The band gap in copper(I) tetrabromoaluminate (CuAlBr4) amounts to 4.39 eV.

AgAlGeSe4 is characterized by a band gap of 2.02 eV.